CePtGe (Pmmn) by measurement -> unit cell a = 4.45 Å, b = 14.648 Å, c = 7.618 Å
H2C6BrF3 (P21, 298 K) by measurement -> unit cell 13.64 Å³ per atom
CaAl2O4 (P21/c) by measurement -> unit cell 12.73 Å³ per atom
SmS (Fm-3m) by measurement -> unit cell a = 5.7 Å, 23.15 Å³ per atom